{"formula": "NbAl3 (I4/mmm, polycrystal, 1723 K): Solubility of Fe in NbAl3 at 1723 K: Fe content of the NbAl3 phase (24.8 at.% Nb, 74.7 at.% Al) in three-phase equilibrium with Nb2Al and the C14 Laves phase Nb(Fe,Al)2", "source": "lab-measured", "value [at.% Fe]": 0.5}